Experimental results

In the laboratory, SrBrF (P4/nmm) shows an elastic constant C13 of 35 GPa. In the laboratory, Ti (P63/mmc) shows an elastic constant C13 of 66 GPa. In the laboratory, Be (P63/mmc, 300 K) shows an elastic constant C13 of 14 GPa. In the laboratory, CsNiCl3 (P63/mmc, 295 K) shows an elastic constant C13 of 10 GPa. In the laboratory, SiO2 (P41212) shows an elastic constant C13 of -4.4 GPa. According to lab measurements, Zn (P63/mmc, 300 K) has an elastic constant C13 of 53 GPa. According to lab measurements, Te (P3221) has an elastic constant C13 of 26 GPa.